Values from experiment

Task: give the experimental result for NaIO2F2 (Cmcm).
Answer: unit cell b = 7.274 Å

Q: What unit cell has been measured for Sr6Li23 (Fm-3m)?
A: a = 15.05 Å, 29.39 Å³ per atom.